Reported measurements

According to lab measurements, P3Au2 (C2/m) has a unit cell of a = 5.863 Å, b = 14.439 Å, c = 4.674 Å. According to lab measurements, C12H14Cl4N2O2U (P-1, 298 K) has a unit cell of 12.52 Å³ per atom. In the laboratory, Ca2NF (I41/amd) shows a unit cell of a = 4.902 Å, c = 10.516 Å. In the laboratory, Bi2PbS4 (Pnma) shows a unit cell of a = 11.742 Å, b = 4.081 Å, c = 14.522 Å, 24.86 Å³ per atom. According to lab measurements, V3O5 (C2/c) has a unit cell of 10.17 Å³ per atom. In the laboratory, C3H6O (P21/c, 240 K) shows a unit cell of 8.99 Å³ per atom. According to lab measurements, CeAg2Ge2 (I4/mmm, powder, tetragonal ThCr2Si2-type, 300 K) has a unit cell of a = 4.301 Å, c = 10.973 Å. In the laboratory, Pd0.75Fe0.25 (Fm-3m) shows a unit cell of a = 3.849 Å. In the laboratory, H2C2NO (Pna21, 298 K) shows a unit cell of a = 10.474 Å, b = 11.676 Å, c = 3.674 Å, 9.36 Å³ per atom. According to lab measurements, GdCu3(OH)6Cl3 (P-3m1, powder, trigonal kagome layered, 300 K) has a unit cell of a = 6.802 Å, c = 5.624 Å. According to lab measurements, Nb0.9725Zr0.0275 (Im-3m) has a unit cell of a = 3.308 Å. According to lab measurements, ThHg2 (P63/mmc) has a unit cell of a = 4.822 Å, c = 7.438 Å, 24.96 Å³ per atom. In the laboratory, LiInSi2O6 (C2/c) shows a unit cell of 11.19 Å³ per atom. In the laboratory, Nd3Ni13B2 (P6/mmm) shows a unit cell of a = 5.005 Å, c = 10.904 Å, 13.14 Å³ per atom. In the laboratory, Nd2Mn3Cu9As7 (P-6, 173 K) shows a unit cell of a = 9.913 Å, c = 3.961 Å. In the laboratory, LaI3 (Cmcm, powder) shows a unit cell of a = 4.37 Å. According to lab measurements, BiTaO4 (P-1, powder) has a unit cell of a = 7.663 Å, b = 5.588 Å, c = 7.787 Å. In the laboratory, CaMnSi (P4/nmm) shows a unit cell of a = 4.181 Å, c = 7.143 Å. According to lab measurements, CrTe (P63/mmc) has a unit cell of a = 3.981 Å, c = 6.211 Å, 21.31 Å³ per atom. According to lab measurements, Ti0.83Hf0.17NiSn (F-43m) has a unit cell of a = 5.971 Å. According to lab measurements, C8H15ClN2O4 (P21/c, 293 K) has a unit cell of a = 7.709 Å. According to lab measurements, NaMnF4 (P21/c) has a unit cell of 12.78 Å³ per atom. According to lab measurements, LiB5H2O9 (P21/c) has a unit cell of 10.04 Å³ per atom. According to lab measurements, H4C3N3 (C2/c, 173 K) has a unit cell of 9.08 Å³ per atom. According to lab measurements, H6PdC4O4 (P21/m, 293 K) has a unit cell of 11.56 Å³ per atom. According to lab measurements, LaY (P63/mmc) has a unit cell of a = 3.69 Å, c = 11.85 Å. In the laboratory, C6H5DyO8 (P-1, 293 K) shows a unit cell of 10.23 Å³ per atom. In the laboratory, TiO2 (I41/amd, 298 K) shows a unit cell of a = 3.784 Å, c = 9.515 Å, 11.35 Å³ per atom. According to lab measurements, Er0.5Gd0.5VO4 (I41/amd, 298 K) has a unit cell of a = 7.147 Å, c = 6.306 Å. In the laboratory, FeV2S4 (C2/m) shows a unit cell of b = 3.297 Å. In the laboratory, SrMn5S6O24 (P-3) shows a unit cell of a = 14.594 Å, c = 7.519 Å, 12.84 Å³ per atom. In the laboratory, Zr(MoO4)2 (Pmn21, powder, 295 K) shows a unit cell of a = 5.879 Å, b = 7.329 Å, c = 9.13 Å.